UBe13 has a bandgap of 0 eV. It is a metal. For UGa5Ni, the bandgap is zero. For U2Pd2In, the bandgap is zero. U3Si is a metal (Eg = 0 eV).